CsZnGdTe₃ is a semiconductor. Its band gap is 2.12 eV. The band gap of CsCu₅S₃ is 1.41 eV. The band gap of Cs₂NaScI₆ is 3.1 eV. Cs₂Sn₂IBr₅ (Eg = 1.71 eV) is a semiconductor.